compound & method & elastic constant C23 [GPa] \\
\hline
Bi(BO2)3 (C2, 293 K) & experiment & 13 \\
NaAl(SiO3)2 (C2/c) & experiment & 82 \\